For lead carbonate (PbCO₃), Eg = 4.4 eV. C₁₄H₁₀ is a wide-gap material whose band gap is 3.9 eV. Ca₅C₆₀ has a band gap of 0 eV. It is a metal. For Ti₂InC, the band gap is zero. It takes around 1.8 eV to lift an electron across the band gap of Bi₂O₂NCN. For FeC₂(SN)₂, the band gap is around 3.2 eV.